Bi4BrI3O4
Gap: 1.78 eV

mercuric bromide (HgBr2)
Gap: 3.6 eV

Ba1.812H2.618Br
Gap: 3.1 eV

CsSnBr2.01Cl0.99
Gap: 2.1 eV